| Crystal | $E_g$ (eV) |
|---|---|
| Bi₂MoO₆ | 2.7 |
| Tc₃Mo | 0 |
| IrMo₃ | 0 |
| RhMo | 0 |
| Ba₂Mo₁₅Se₁₉ | 0 |
| MoO₃ | 3.0 |
| MoRuP | 0 |
| Ba₂MgMoO₆ | 2.7 |
| HfMo₂ | 0 |
| NiMoO₄ (C2/m) | 2.2 |